Energy gap
- Cu3N: 1.75 eV
- Bi2O2NCN: 1.8 eV
- LiGe2N3: 4.16 eV
- Zn2NF: 2.8 eV
- V3AsN: 0 eV
- Ba2Si5N8: 4.43 eV